The band gap of UTeO is 0 eV, as it is metallic.

The band gap of UAuCu4 is 0 eV, as it is metallic.